Values from experiment

Fe0.9Al0.1VO4 (P2/c) by measurement -> bulk modulus 150 GPa
CaAl4O7 (C2/c) by measurement -> bulk modulus 123 GPa
GaSe (P-6m2) by measurement -> bulk modulus 35.5 GPa
FeB4 (Pnnm, orthorhombic Pnnm, 300 K) by measurement -> bulk modulus 252 GPa
YbTe (Fm-3m, powder) by measurement -> bulk modulus 46 GPa
Al2Mo3C (P4132) by measurement -> bulk modulus 221 GPa
SrS (Fm-3m, powder) by measurement -> bulk modulus 58 GPa
Ti3Al (P63/mmc) by measurement -> bulk modulus 113 GPa
Na2O (Fm-3m, powder) by measurement -> bulk modulus 55.6 GPa
CeO2 (Fm-3m, powder) by measurement -> bulk modulus 220 GPa
Ca2MgSi2O7 (P-421m, powder) by measurement -> bulk modulus 93.5 GPa
Fe2SiO4 (Fd-3m) by measurement -> bulk modulus 204.5 GPa
ZnO (Fm-3m, powder, 300 K) by measurement -> bulk modulus 191 GPa
MgH2 (Pbcn, 295 K) by measurement -> bulk modulus 44 GPa
UO2 (Fm-3m) by measurement -> bulk modulus 209 GPa
CeCu2Si2 (I4/mmm, powder) by measurement -> bulk modulus 112 GPa
ZnCr2O4 (Fd-3m, spinel) by measurement -> bulk modulus 183.1 GPa
BPO4 (I-4, powder) by measurement -> bulk modulus 56 GPa
LaMn7O12 (C2/m, powder, 295 K) by measurement -> bulk modulus 164.2 GPa
DyVO4 (I41/amd, powder) by measurement -> bulk modulus 118 GPa
KAlSiO4 (P63, powder) by measurement -> bulk modulus 58.6 GPa
BiSbTeSe2 (R-3m) by measurement -> bulk modulus 46.5 GPa
SiO2 (P3121, 295 K) by measurement -> bulk modulus 37.8 GPa
Be (P63/mmc, powder, hcp, 300 K) by measurement -> bulk modulus 115 GPa
LaAl0.25Ni4.75 (P6/mmm, 0 K) by measurement -> bulk modulus 137.8 GPa
KHF2 (I4/mcm, powder) by measurement -> bulk modulus 25.1 GPa
BaTiSi3O9 (P-6c2, benitoite, low-pressure hexagonal) by measurement -> bulk modulus 117.9 GPa
LiNiPO4 (Pnma, powder) by measurement -> bulk modulus 94 GPa
ZrSiO4 (I41/amd, zircon, tetragonal) by measurement -> bulk modulus 227 GPa
InP (F-43m) by measurement -> bulk modulus 71 GPa
Eu2O3 (C2/m, powder) by measurement -> bulk modulus 140 GPa
SrN2 (I4/mmm, powder, 298 K) by measurement -> bulk modulus 78 GPa